Band gap
- AsP: 0.23 eV
- NaAsS2: 2.23 eV
- AsI3: 2.08 eV
- InAs0.76P0.24: 0.61 eV